| Material | $E_g$ (eV) |
|---|---|
| HfS1.2Se0.8 | 1.66 |
| K3AgSn3Se8 | 1.8 |